The band gap of SrGeOS₂ is around 3.9 eV. Ba₂SrSc₂Cu₂S₂O₅ is known to have a band gap of approximately 3.12 eV. Consider Sr₃SiO, which has a band gap of 0.84 eV. SrSn₄ is a metal, with no band gap. SrPt₄Ge₁₂ is a metallic conductor, and has no band gap. Sr₂YNbO₆'s band gap is 3.9 eV. SrY₂O₄ is known to have a band gap of 6.1 eV. The valence and conduction bands of Ca2.5Sr0.5Ti2O7 are separated by 3.9 eV. For SrPt₂Sb₂, the band gap is zero. The accepted value for the band gap of Sr2Ni0.6Zn0.4TeO6 is 3.8 eV.